Table 9. Energy gap of some solids
Material	E_g (eV)
Ag7PbP3S12	2.09
Ag6PS5Br	1.95
KAgCdS2	1.92
Ag2MnSnS4	2.0